Reported measurements

In the laboratory, Na3AlAs2 (Ibam) shows a unit cell of a = 13.604 Å, b = 6.895 Å, c = 6.227 Å. According to lab measurements, Cu3AsS4 (I-42m, powder) has a unit cell of a = 5.29 Å, c = 10.465 Å. In the laboratory, RbHoS2 (R-3m, 293 K) shows a unit cell of a = 4.037 Å, c = 22.844 Å, 26.87 Å³ per atom. According to lab measurements, Pb3O4 (Pbam, 180 K) has a unit cell of a = 8.801 Å, b = 8.819 Å, c = 6.562 Å, 18.19 Å³ per atom. According to lab measurements, YOF (P4/nmm) has a unit cell of a = 3.91 Å, c = 5.431 Å. In the laboratory, C16H14K2N6O5 (C2, 293 K) shows a unit cell of 11.08 Å³ per atom. In the laboratory, CoBr2 (P-3m1) shows a unit cell of a = 3.69 Å. According to lab measurements, InPt3Rh (Fm-3m) has a unit cell of a = 3.958 Å. In the laboratory, NiS1.51Se0.49 (Pa-3, pyrite, 12 K) shows a unit cell of a = 5.731 Å. According to lab measurements, Ba2CuBrO2 (R-3m) has a unit cell of a = 4.281 Å, c = 29.417 Å, 25.94 Å³ per atom. In the laboratory, TbPdCd (P-62m, powder) shows a unit cell of a = 7.565 Å, c = 3.89 Å. According to lab measurements, C6H7ClN (P-1, 173 K) has a unit cell of 10.29 Å³ per atom.